Take the band gap of CsAu to be 2.5 eV.

Consider CsVO3, which has a band gap of 3.1 eV.

CsSnBr2Cl possesses a band gap of about 2.1 eV.

For CsSnBr2.01Cl0.99, the band gap is 2.1 eV.

For Cs2PtCl6, the band gap is 2.16 eV.

How wide is the band gap in CsSnI2Br? It's approximately 1.4 eV.

For Cs3Sb2Br9, the band gap is around 2.36 eV.

Take the band gap of CsTaWO6 to be 3.5 eV.

The conduction band of CsLi0.2W1.8O6 lies approximately 3.5 eV above its valence band.

Cs2Hg3S4 is characterized by a band gap of approximately 2.81 eV.